The conduction band of Li5GaSe4 lies 3.2 eV above its valence band. In1.6Ga0.4HgSe4 is known to have a bandgap of 1.69 eV. PbTaSe2 has no bandgap: it is a metal. How wide is the bandgap in MnCu2GeSe4? It's about 1.48 eV. KBiSe2 (alloy) (E_g = 0.84 eV) is a semiconductor. How wide is the bandgap in Hg0.316Cd0.684Se? It's about 1.03 eV.